For Pb₃Nb₂O₈, the gap is around 2.72 eV.

Another example is ScNb(PbO₃)₂, with a gap of around 3.2 eV.

The accepted value for the gap of Cs2WO1.3Cl4.7 is 1.35 eV.

How wide is the gap in Ca₂Nb₂O₇? It's 4.3 eV.

E_g(SrCrO₄) = 2.44 eV.

For Lu0.5Er0.5VO4, E_g = 3.68 eV.